The accepted value for the energy gap of Al2Se3 is 3.1 eV.

YbFe2Al10 has an energy gap of 0 eV. It is a metal.

The conduction band of Si2Al4O4N4 lies about 5.0 eV above its valence band.

Al0.28In1.72Se3's energy gap is approximately 2.0 eV.

For CePdAl3, the energy gap is zero.

Al2Mg3 is a metal ($E_g$ = 0 eV).